For Zr₃Tl, the forbidden gap is zero.

CsTl0.9Cl3's forbidden gap is around 2.5 eV.

For Tl₂Mn₂O₇, the forbidden gap is 1.6 eV.

Tl₂Ge₂Se₅ is a semiconductor. Its forbidden gap is 2.0 eV.

What is the forbidden gap of In0.75Tl0.25? It has none, as it is a metal.

Going from thallium indium telluride to CsTl0.84Cl3, the forbidden gap rises from 0.86 eV to 2.5 eV.

The valence and conduction bands of Tl₂TeI₆ are separated by around 1.47 eV.

The accepted value for the forbidden gap of Tl₄Sn₅S₁₂ is approximately 1.51 eV.

Tl₂Ge₂S₅ possesses a forbidden gap of around 2.6 eV.